Task: give the experimental result for Co (Fm-3m).
Answer: heat of fusion 16.06 kJ/mol

Task: give the experimental result for AsS (C2/c, at 580 K, from measured enthalpy increments).
Answer: heat of fusion 6.66 kJ/mol